| Crystal | Band gap (eV) |
|---|---|
| CsZnAgS2 | 2.12 |
| SrGeOS2 | 3.9 |
| tin(IV) sulfide | 2.2 |
| Mn3As2H26S8N10 | 2.46 |
| K2Zn3S4 | 3.7 |
| Mo6S8 | 0 |